Table 5. Bandgap of some solids
Material	Eg (eV)
NaSnP	0.95
Na₂Ca₂(CO₃)₃	6.05
Na₂ZnGe₂S₆	3.25
NaSbSe₂	1.3
NaSb	0.82
Na₂IrO₃	0.42